For Ba₂TeO, the bandgap is 2.93 eV.

Rubidium metavanadate is a wide-gap material whose bandgap is around 3.1 eV.

The bandgap in lanthanum vanadate amounts to approximately 3.5 eV.

Lithium metaborate (LiBO₂)'s bandgap is 7.56 eV.